CuIn5S8
Energy gap: 1.3 eV

lanthanum fluorosulfide (LaSF)
Energy gap: 2.8 eV

InCuSeS
Energy gap: 1.2 eV

RuS1.92
Energy gap: 1.29 eV

potassium iron disulfide (KFeS2)
Energy gap: 0.35 eV

vanadium tetrasulfide (VS4)
Energy gap: 1.0 eV

ZnGa6Pb5S15
Energy gap: 2.32 eV

PbTe0.5Se0.35S0.15
Energy gap: 0.33 eV

CdAg2(PS3)2
Energy gap: 2.49 eV

Ca2Sb2O2S3
Energy gap: 2.36 eV